Nb3Pt is a metal, with no gap. For CePt4Ge12, the gap is zero. It takes approximately 1.3 eV to lift an electron across the gap of Cs2PtI6. CePt5 is a metal (Eg = 0 eV).